The band-gap energy is 0 eV for potassium graphitide, 0 eV for Y2I2C2, 0 eV for niobium indium carbide (Nb2InC), 3.25 eV for C14H8S2, 0 eV for Zr3Al3C5, 0 eV for lanthanum carbide, 2.53 eV for C5H6IN3O2, 5.06 eV for Na3C3N3O3, 0 eV for yttrium sesquicarbide and 0 eV for Ga2Mo2C.